Energy gap
- zinc selenide: 2.7 eV
- Ag2ZnGeS4: 2.5 eV
- Cd0.908Zn0.092Te: 1.56 eV
- ZnGa6Pb5S15: 2.32 eV